Laboratory data

composition	unit cell (experimental)
RbC4O6N5H2 (Pc, 170 K)	12.11 Å³ per atom
V8O15 (P-1)	c = 13.1 Å
Lu2Ga3Co (P63/mmc)	a = 8.659 Å, c = 6.823 Å, 18.46 Å³ per atom
KAlGe (P4/nmm, anti-PbFCl type, tetragonal, 296 K)	a = 4.298 Å, c = 8.271 Å